Band gap
- TaGeSi: 0 eV
- Cs2SnGeBr6: 1.9 eV